GdV2BiO8 is a semiconductor with a band gap of 2.6 eV.

Bi2Te1.5S1.5 is known to have a band gap of around 0.2 eV.

For PbBiO2Br, $E_g$ = 2.47 eV.

Going from PbBi2Te4 to Bi0.6Dy0.4VO4, the band gap rises from 0.2 eV to 2.62 eV.

The band gap of Cd2BiVO6 is 2.78 eV.

The band gap in KBiFe2O5 amounts to around 1.6 eV.

Consider LaBi2ClO4, which has a band gap of around 2.79 eV.

The accepted value for the band gap of CuBi(WO4)2 is around 1.8 eV.

For BaBiTe3, $E_g$ = 0.26 eV.